Experimental results

formula	value (measured) [fraction x of V replaced by Ti]
V2O3 (R-3c, powder): Critical Ti fraction x in (V1-xTix)2O3 above which the antiferromagnetic insulating ground state gives way, discontinuously, to an antiferromagnetic (spin-density-wave) metal (approximate)	0.05